With a forbidden gap of about 3.1 eV, cesium molybdenyl iodate (CsMoO3(IO3)) is a wide-gap material.

The forbidden gap in molybdenum(VI) oxide amounts to around 3.0 eV.

Mo3Ru is metallic, so its forbidden gap is 0 eV.

Another example is Ba2MgMoO6, with a forbidden gap of 2.7 eV.

Ge0.969Ga0.026Mo0.005O2 is a wide-gap material whose forbidden gap is 4.6 eV.

The forbidden gap of YMoB4 is 0.28 eV.